LaPd2B2C
Band gap: 0 eV

lanthanum(III) fluoride (LaF3)
Band gap: 9.7 eV

Li2La2Ti3O10
Band gap: 3.64 eV

lanthanum
Band gap: 0 eV

lanthanum tetraboride (LaB4)
Band gap: 0 eV

LaRu4Sb12
Band gap: 0 eV